The gap is 3.25 eV for BaZnSnS4, 1.89 eV for K2SnAs2S6, 1.7 eV for Sb2S3 and 1.9 eV for SnS1.6Se0.4.